For yttrium indate, E_g = 3.8 eV.

For BaY2NiO5, E_g = 2.3 eV.

YPd3 has no bandgap: it is a metal.

With a bandgap of approximately 6.1 eV, strontium yttrium oxide (SrY2O4) is an insulator.